Na₂Te₃Mo₃O₁₆
Band-gap energy: 2.95 eV

MoNiP
Band-gap energy: 0 eV